compound, source, value [mol% Nb]
"MoN (P63mc, powder): Solubility limit of Nb replacing Mo in hexagonal δ-MoN made at 2.5 GPa and 1600 °C: the largest Nb share of the metal sites, reported as 46–47 mol% (lower end given); more Nb brings in the cubic δ-NbN-type phase", experimental, 46